For UIrSi3, the band gap is zero. CeIrAl4Si2 has a band gap of 0 eV. It is a metal. LaIrSi3 is a metal (Eg = 0 eV). The band gap in OsSi amounts to 0.34 eV.